rubidium germanium bromide
Bandgap: 2.74 eV

Cs3Bi2Br4.44I4.56
Bandgap: 2.13 eV

Cs2SnCl5.11Br0.89
Bandgap: 4.42 eV

chromium tribromide (CrBr3)
Bandgap: 1.48 eV

cadmium dibromide (CdBr2)
Bandgap: 4.5 eV

Cs2SnCl4.25Br1.75
Bandgap: 3.77 eV